The accepted value for the gap of hexaindium heptasulfide is approximately 0.64 eV.

Rb2InP2S7 has a 3.23 eV gap.

For In0.99Ga0.01As, E_g = 0.41 eV.

Ba5In4Bi5 is a metal, with no gap.

The accepted value for the gap of InI3 (P21/c) is 2.71 eV.

The valence and conduction bands of Tl0.8In0.8Sn0.2Se2 are separated by about 1.79 eV.

Another example is thallium indium disulfide, with a gap of 2.2 eV.

What is the gap of indium (In)? It has none, as it is a metal.

E_g(Ga0.6In1.4Se3) = 2.09 eV.

Lithium indium telluride (LiInTe2) is a semiconductor. Its gap is 1.5 eV.